Measured properties

CeCd (Pm-3m) | lab-measured | unit cell a = 3.86 Å, 28.8 Å³ per atom
LiGaSe2 (Pna21) | lab-measured | unit cell a = 6.83 Å, b = 8.24 Å, c = 6.54 Å, 23.0 Å³ per atom
Ca0.4Sr0.6TiGeO5 (P21/c, 298 K) | lab-measured | unit cell c = 7.19 Å
C12H2AgBr2N4 (P-1, 110 K) | lab-measured | unit cell 13.7 Å³ per atom